Measured properties

formula	unit cell (lab-measured)
CsAg7S4 (P4/n)	a = 11.091 Å, c = 8.523 Å, 21.84 Å³ per atom
Te2Mo3Se7Br10 (P-1, 295 K)	30.88 Å³ per atom
C9H5ClNO2 (P21/c, 305 K)	10.73 Å³ per atom
Li2MnO3 (C2/m, powder)	a = 4.938 Å, b = 8.542 Å, c = 5.032 Å
Ag3AuTe2 (I4132, powder, cubic petzite, 300 K)	a = 10.38 Å
Co21Re2B6 (Fm-3m)	a = 10.513 Å, 10.02 Å³ per atom
DyCuPb (P63mc)	a = 4.571 Å, c = 7.345 Å
Mg3Si2H4O9 (P31m)	a = 5.332 Å, c = 7.233 Å, 9.89 Å³ per atom